For B (β-rhombohedral), the energy gap is about 1.56 eV. BTa2 is metallic, so its energy gap is 0 eV. The energy gap of NiB is 0 eV, as it is metallic. B4.3C and Zn2BHO4 have energy gaps of 2.09 and 5.33 eV, respectively. LuCo3B2 is a metallic conductor, and has no energy gap. SnB2O3F2's energy gap is 5.1 eV. FeB is a metal, with no energy gap. Cr2B5 is a metallic conductor, and has no energy gap. Ga0.997B0.003Se possesses an energy gap of around 1.96 eV.